Tetraindium triselenide exhibits a band gap of approximately 0.65 eV. The accepted value for the band gap of KAg3Se2 is 1.0 eV. The band gap of UAsSe is 0 eV, as it is metallic. The band gap in Ba2As1.25Bi0.75Se5 amounts to 1.37 eV. Consider Na2ZnGe2Se6, which has a band gap of 2.36 eV. What is the band gap of Tl2Hg3Se4? It is about 1.57 eV.